Some typical values of the band gap are 3.4 eV for CaLa2Ti3O10 and 0.6 eV for AgTlTe2.